Values from experiment

| compound | value [K], experimental |
|---|---|
| KTaO3 (Pm-3m): Temperature below which KTaO3 with 3% of K replaced by Li becomes polar and tetragonal (ferroelectric micro-domains); pure KTaO3 stays paraelectric | 50 |
| Mn2AlB2 (Cmmm): Curie temperature (lower of two steps, into the ferromagnetic phase) with 54% of the Mn replaced by Fe | 40 |
| Cs3CoBr5 (I4/mcm): Néel temperature: the Co spins order antiferromagnetically below it, behaving as a two-dimensional Ising antiferromagnet with spins along c (zero field, heat-capacity peak) | 0.282 |
| Nd2Ir2O7 (Fd-3m, film, 15 nm): Antiferromagnetic ordering temperature of the Ir spins (strain-canted all-in-all-out order), inferred from the onset of the anomalous Hall effect, in a 15 nm film under about 1% compressive biaxial strain (about -1%, tensile positive) in the (111) plane, not the (001) plane | 30 |
| Mn2AlCo (F-43m, polycrystal): Ferrimagnetic Curie temperature of Mn2Co0.9V0.1Al, in which V replaces 10% of the Co (not Mn); lower than the 745 K of undoped Mn2CoAl in the same study | 712 |
| InAs (F-43m, film): Ferromagnetic Curie temperature of InAs with Mn in place of 6.9% of the In | 77 |
| CsP(HO2)2 (P21): Antiferroelectric ordering (Neel) temperature of CsH2PO4 under 3.6 kbar of hydrostatic compression (not biaxial strain); at 1 bar the order is ferroelectric and sets in at 153 K, so compression lowers the ordering temperature | 123 |
| Ba(FeAs)2 (I4/mmm, powder): Neel temperature of stripe antiferromagnetic (spin-density-wave) order, coincident with the tetragonal-to-orthorhombic transition, in BaFe2As2 with 11.5% of the As replaced by P | 110.4 |
| EuO (Fm-3m): Ferromagnetic Curie temperature of Eu1-xBaxO with x = 0.228 of the Eu replaced by Ba (pure EuO: 69 K) | 49.3 |
| ZrO2 (P21/c, polycrystal): Monoclinic-tetragonal equilibrium temperature T0 (mean of the measured start temperatures on heating and cooling) of ZrO2 with 2% of Zr replaced by Gd (2 mol% GdO1.5); Gd lowers it from the 1367 K that the same work gives for pure ZrO2 | 1039 |
| V2O3 (R-3c): Transition temperature from the corundum paramagnetic metal to the antiferromagnetic insulator with V vacancies, V2-yO3 with y estimated as 0.014 (down from 160 K on cooling at y = 0) | 50 |
| CrGe (P213): Lowest temperature of susceptibility, resistivity and heat-capacity measurements in which CrGe stayed a paramagnetic metal, with no ferromagnetic component or antiferromagnetic transition (an upper bound on any ordering temperature, not a transition) | 1.8 |
| MnNi3 (Pm-3m): Ferromagnetic Curie temperature of MnNi3 with 70% of the Mn replaced by Al | 335 |
| VO2 (P42/mnm, polycrystal): Critical temperature of the miscibility gap in rutile V1-xTixO2, at 34 mol% Ti, below which the solid solution unmixes spinodally along c into V-rich and Ti-rich layers | 830 |
| MnNi3 (Pm-3m): Ferromagnetic Curie temperature of MnNi3 with 70% of the Mn replaced by Al | 361 |
| EuO (Fm-3m, film, 3 nm): Ferromagnetic Curie temperature of a 3 nm EuO film between Cu and Y layers (bulk EuO: 69 K) | 58 |
| Ti2CuS4 (Fd-3m): Spin-glass freezing temperature of spinel CuCr0.9Ti1.1S4 (45% of the Ti in CuTi2S4 replaced by Cr) | 6.2 |
| CuGeO3 (Pmma): Neel temperature (long-range antiferromagnetic order on the undimerized lattice) of CuGeO3 with 3.2% of the Cu replaced by Mg | 4.2 |
| MnCoGe (P63/mmc, polycrystal): Ferromagnetic Curie temperature of mainly hexagonal MnCoGe with 7% of the Mn (not Ge) replaced by W, Mn0.93W0.07CoGe; down from 284 K at 3% W | 270 |
| Cr3Te4 (C2/m, powder): Temperature below which a weak antiferromagnetic component (cell doubled along a and c) appears on top of the strong ferromagnetism | 80 |
| NaMnBi (P4/nmm, powder): Approximate temperature below which Bi vacancies and charge order into a 3x3x1 checkerboard superlattice (P4/nmm to P-4m2 on cooling) in quenched NaMnBi with about 14% Bi vacancies (Na0.82MnBi0.86, also Na-deficient). In furnace-cooled Na0.92MnBi, with no measured Bi deficiency, the transition is much weaker and lies below 100 K, so the vacancies raise it | 250 |
| Fe4O5 (Cmcm): Approximate temperature at which charge-order superlattice reflections first appear on cooling Cmcm Fe4O5 under 2 GPa of hydrostatic compression (order of the Fe4O5-III type), raised from the 150 K charge-ordering temperature at ambient pressure | 200 |
| Mn2ZnO4 (I41/amd, powder): Approximate ferrimagnetic Curie temperature when Mn2+ replaces 25% of the tetrahedral Zn (Mn-on-Zn, Zn0.75Mn2.25O4); unsubstituted ZnMn2O4 is antiferromagnetic | 18 |
| Fe2TeO6 (P42/mnm, powder): Néel temperature of Fe2TeO6: below about 210 K the Fe spins order antiferromagnetically (G type, moments along c, magnetic cell equal to the chemical cell) | 210 |
| La2CoMnO6 (P21/c, film, 15 nm): Ferromagnetic Curie temperature of a 15 nm thick Co-deficient (La2Co0.8Mn1.2O6) film on LSAT(001), higher than the 207 K of a 4 nm film on that substrate | 230 |
| Sr3Ru2O7 (Ccce): Freezing temperature (approximate) of the spin-glass-like state, easy axis along c, that appears when 1% of the Ru in Sr3Ru2O7 is replaced by Fe; the undoped crystal is paramagnetic | 4 |
| MnNiO3 (R-3, powder): Ferrimagnetic Curie temperature of ilmenite MnNiO3 with all of the Ni replaced by Co (x = 1, CoMnO3); lower than the 437 K of unsubstituted NiMnO3 | 391 |
| TiN (Fm-3m, film): Ferromagnetic Curie temperature of Ti1-xCrxN at about x = 0.50 (half of Ti replaced by Cr), the maximum over x; pure TiN is non-magnetic | 140 |
| CrO2 (P42/mnm, powder): Ferromagnetic Curie temperature of Fe-substituted CrO2 made with a nominal 75 mmol Fe per mol Cr (about 7% of cations, not all of it in the CrO2 lattice): 414 ± 5 K, up from 398 ± 1 K for undoped CrO2 made the same way; extrapolated from magnetisation measured up to 400 K | 414 |
| Mn2Ga2S5 (P-3m1, powder): Curie-Weiss temperature from the high-temperature powder susceptibility (negative means net antiferromagnetic exchange between the Mn spins) | -340 |
| EuO (Fm-3m, film, 1.5 nm): Ferromagnetic Curie temperature of a 1.5 nm (001) EuO film under +1.0% mean biaxial tensile strain, lowered from 56 K in an unstrained film of the same thickness | 53 |
| TiN (Fm-3m, film): Superconducting transition temperature of TiN with 78% of the Ti replaced by Nb, up from 4.2 K for pure TiN | 14.8 |